Values from experiment

According to lab measurements, PbTe0.5Se0.35S0.15 (Fm-3m, diffuse reflectance) has a band gap of 0.33 eV.